TlS2 is known to have a band gap of 1.4 eV. The valence and conduction bands of Tl2S5 are separated by about 1.5 eV. K8Na3Tl13 has no band gap: it is a metal. Consider Tl2SiS3, which has a band gap of about 2.6 eV.